| Material | Energy gap (eV) |
|---|---|
| KBiS2 (alloy) | 1.23 |
| Ge(BiTe2)2 | 0.2 |